For Bi12SnO20, the band gap is 2.86 eV. BiTeI has a band gap of around 0.38 eV.